NaSbTe₂ is a narrow-gap material whose gap is approximately 0.47 eV.

How wide is the gap in NaHfCuS₃? It's 1.5 eV.